Values from experiment

Measurements on Gd2SiO5 (P21/c) yield an elastic constant C55 of 68.8 GPa.

Measurements on Na0.968Ca0.032Al0.968Mg0.032Si2O6 (C2/c) yield an elastic constant C55 of 69.3 GPa.

Measurements on CaFe(SiO3)2 (C2/c, 293 K) yield an elastic constant C55 of 63 GPa.

Measurements on In4Se3 (Pnnm) yield an elastic constant C55 of 16.6 GPa.